The band gap of RbCuZrSe3 is 0.95 eV. For Cu2MgSiS4, E_g = 3.2 eV. The accepted value for the band gap of Li3CuO3 is about 0.88 eV. Copper gallium disulfide (CuGaS2) is a semiconductor. Its band gap is 2.43 eV. It takes approximately 2.22 eV to lift an electron across the band gap of Ba2ZnCu2(SeO)2. The accepted value for the band gap of Cu2PbSiS4 is 1.69 eV. Cu3LuS3 possesses a band gap of around 1.5 eV. The band gap of cuprous nitride is around 1.75 eV. It takes 1.24 eV to lift an electron across the band gap of TaCuS3. UCuSn is a metallic conductor, and has no band gap.